Band gap
- Na2ZnSe2: 2.9 eV
- NaCu2O2: 2.25 eV
- K8Na3Tl13: 0 eV
- NaInS2: 2.3 eV